Another example is Sr3Ti2O7, with a band gap of around 3.2 eV.

TlMo6O17 is metallic, so its band gap is 0 eV.

Another example is RbPb2Nb3O10, with a band gap of 2.6 eV.

La2O2SO4 possesses a band gap of 5.3 eV.

Lanthanum rhodium oxide (LaRhO3) is characterized by a band gap of 1.6 eV.

Caesium lithium molybdate (CsLiMoO4) has a band gap of approximately 4.2 eV.